Band-gap energy
- Ba0.999Eu0.001ClI: 6.26 eV
- EuMn2P2: 0.68 eV
- europium(II) hydride: 1.85 eV
- EuIr2Si2: 0 eV